Band-gap energy
- Sr2InO3CuSe: 1.88 eV
- Li3CuO3: 0.88 eV
- Cs5Cu3Cl6I2: 3.74 eV
- Rb1.54Cu0.77Ti7.23O16: 2.35 eV
- Cu1.96Zn0.99Ge0.28Si0.74Se4: 1.86 eV
- CuB2O4: 4.0 eV